| Crystal | $E_g$ (eV) |
|---|---|
| cesium magnesium iodide (CsMgI3) | 4.8 |
| Cs2InAgBr6 | 2.36 |